Table 1. Band gap of some solids
Material	E_g (eV)
Sr3.00N0.97O0.050Bi1.060	0.89
BaZrN2	1.97
Li0.9Zn0.1Ge1.9Ga0.1N3	3.72
C24H56BiI9N4	1.58
Th3N4	1.7
Li3GaN2	4.15
AlN	6.2
Rb2HC3N3O3	4.96
Nb4N3	0
ThNiAsN	0